The gap is 0 eV for CaHg3, 0.34 eV for CaIrO3, 0 eV for CaAuIn2, 3.7 eV for ZnCaOS, 0.8 eV for Ca3GeO, 1.55 eV for Ca3N2, 0 eV for CaBi2, 0.26 eV for Ca(ZnSb)2, 12.0 eV for CaF2 and 8.3 eV for Ca2P2O7.